The band gap is 0 eV for Ni, 3.8 eV for Sr2Ni0.6Zn0.4TeO6, 3.5 eV for NiBr2, 0 eV for Ni3Al, 0.13 eV for DyNiSb and 0.15 eV for HoNiSb.